The forbidden gap is 2.92 eV for CsInSnS4, 1.5 eV for LiIn2CuSe4, 2.33 eV for Al0.44In0.56P and 3.02 eV for InGaZn9O12.